| Material | E_g (eV) |
|---|---|
| YbAl2 | 0 |
| Al2CdSe4 | 2.95 |
| Al0.25Ga0.25In0.5P | 2.25 |
| Ti2AlC | 0 |